Values from experiment

| composition | magnetic order, experimental |
|---|---|
| CeMnGe (P4/nmm, of the Ce moments, with antiferromagnetic Mn layers and ferromagnetic Ce layers, at 2 K, by neutron diffraction, on a powder, for Ce) | antiferromagnetic |
| CoNb4Se8 (P63/mmc, 2x2 ordered Co-intercalated 2H-NbSe2, 5.6 K) | antiferromagnetic |
| TbGe2Pt (Immm, in a modulated pattern, by neutron diffraction, at low temperature) | antiferromagnetic |
| CrGeTe3 (R-3, trigonal R-3 layered) | ferromagnetic |
| BaFe2As2 (I4/mmm, in stripes within each layer, alternating along c, at 5 K, by neutron diffraction, on a powder) | antiferromagnetic |
| Ba3Cu3Sc4O12 (I4/mcm, powder, tetragonal, 2 K) | antiferromagnetic |
| Pr3Cu4Sn4 (Immm, by neutron diffraction, on a powder) | antiferromagnetic |
| CrVO4 (Cmcm, of the Cr moments, for Cr) | antiferromagnetic |
| GdFeAsO (P4/nmm, of the Fe moments, a spin-density wave, from an anomaly in resistivity, on a polycrystal, at low temperature, for Fe) | antiferromagnetic |
| MnPt5As (P4/mmm, powder, tetragonal MgPt5As-type) | ferromagnetic |
| NdCo2Si2 (I4/mmm, of the Nd moments, in a simple collinear pattern, by neutron diffraction, on a single crystal, at low temperature, for Nd) | antiferromagnetic |
| Y(Fe2Si)2 (P42/mnm, in an orthorhombic distortion of the tetragonal structure, by magnetic and heat-capacity measurements, at low temperature) | antiferromagnetic |
| FeRuVSi (Fm-3m, disordered quaternary Heusler, L2_1 type with Fe/Ru mixed on 8c) | ferromagnetic |
| CeCuGe (P63/mmc, down to 1.3 K, by magnetic susceptibility and heat capacity, on a polycrystal) | ferromagnetic |
| Pr2Be2GeO7 (P-421m, though the spins freeze) | none |
| Cu4InMn (P63mc, at 22 K, by neutron diffraction) | ferromagnetic |